CsTl0.84Cl3 possesses a band gap of around 2.5 eV.

The accepted value for the band gap of SmOCl is 4.74 eV.

For WO₂Cl₂, Eg = 2.8 eV.

Cu(OH)Cl has a 2.4 eV band gap.

Ba₄Ge₃S₉Cl₂ has a band gap of around 2.91 eV.

The band gap in La₅As₂S₉Cl₃ amounts to 2.87 eV.

The accepted value for the band gap of Cs₂SnCl₆ is 3.9 eV.

Consider Gd₂Cl₃, which has a band gap of 0.85 eV.

For Cs₃Bi₂Cl₉, Eg = 3.28 eV.

Bi₃O₄Cl is known to have a band gap of 2.8 eV.